The band gap of K2Mg0.5Zn2.5Se4 is approximately 3.06 eV.

CsNi2Se2 is a metal, with no band gap.

RbHfCuSe3 is characterized by a band gap of 1.2 eV.

How wide is the band gap in AgAlGeSe4? It's around 2.02 eV.